Values from experiment

According to lab measurements, CuH6C3O3 (C2/c, 110 K) has a unit cell of 9.46 Å³ per atom.
In the laboratory, Na3AgS2 (Ibam) shows a unit cell of a = 6.38 Å, b = 12.581 Å, c = 6.896 Å, 23.06 Å³ per atom.
In the laboratory, CsAuF6 (R-3, powder) shows a unit cell of a = 7.81 Å.
According to lab measurements, MoF3 (Pm-3m) has a unit cell of a = 3.898 Å, 14.81 Å³ per atom.
According to lab measurements, CsUCuSe3 (Cmcm, 153 K) has a unit cell of b = 15.786 Å.
According to lab measurements, USi2Ni2 (I4/mmm) has a unit cell of a = 3.97 Å, c = 9.523 Å, 15.01 Å³ per atom.
In the laboratory, Cs2HgBr4 (Pna21, 295 K) shows a unit cell of a = 10.27 Å, b = 13.935 Å, c = 7.946 Å, 40.61 Å³ per atom.
In the laboratory, SnC4N2H6S2 (Pmmn, 174 K) shows a unit cell of a = 7.769 Å, b = 9.654 Å, c = 5.569 Å, 13.92 Å³ per atom.
According to lab measurements, Ba5Ta2Cl2O9 (P63/mmc, 150 K) has a unit cell of a = 5.979 Å, c = 24.796 Å, 21.32 Å³ per atom.
According to lab measurements, Li2PbF6 (P-31m, powder, 293 K) has a unit cell of a = 5.011 Å.
According to lab measurements, Zr0.101Pt0.899 (Fm-3m) has a unit cell of a = 3.951 Å.
In the laboratory, (NH4)2PoBr6 (Fm-3m) shows a unit cell of a = 10.82 Å.
In the laboratory, Ti0.24V0.17Zr0.17Mn0.17Co0.17Fe0.08 (P63/mmc, hexagonal C14 Laves phase) shows a unit cell of a = 5.014 Å, c = 8.176 Å.
According to lab measurements, Nd2Fe12P7 (P-6) has a unit cell of a = 9.28 Å, c = 3.705 Å, 13.16 Å³ per atom.
In the laboratory, Gd4GaSbS9 (Aea2, 293 K) shows a unit cell of a = 13.573 Å, b = 13.896 Å, c = 14.098 Å, 22.16 Å³ per atom.
According to lab measurements, SrLaCuSe3 (Pnma) has a unit cell of a = 8.488 Å, b = 4.23 Å, c = 16.712 Å.
In the laboratory, MgTm2Se4 (Fd-3m, powder) shows a unit cell of a = 11.475 Å.
According to lab measurements, LiCaAlF6 (P-31c) has a unit cell of a = 4.996 Å, c = 9.636 Å, 11.57 Å³ per atom.
In the laboratory, RbAg5(PS4)2 (Pbca) shows a unit cell of a = 12.607 Å, b = 12.612 Å, c = 17.759 Å.
In the laboratory, Cs2UAs2O9 (Pmmn, 293 K) shows a unit cell of a = 13.017 Å, b = 13.267 Å, c = 6.185 Å, 19.07 Å³ per atom.
In the laboratory, MnP2O6 (C2/c) shows a unit cell of 12.59 Å³ per atom.
According to lab measurements, ZnWO4 (P2/c) has a unit cell of a = 4.693 Å, b = 5.721 Å, c = 4.928 Å.
In the laboratory, Cr2SbAs (P63/mmc) shows a unit cell of a = 3.767 Å, c = 5.745 Å.
According to lab measurements, Mn2FeGe (P63/mmc) has a unit cell of a = 5.254 Å, c = 4.267 Å.